It takes 3.8 eV to lift an electron across the bandgap of K₂SrTa₂O₇.

The accepted value for the bandgap of SnPbO₃ is around 2.8 eV.

For K₂Ag₂SnSe₄, the bandgap is approximately 1.8 eV.

Cu₂ZnSnSe₄ exhibits a bandgap of about 1.0 eV.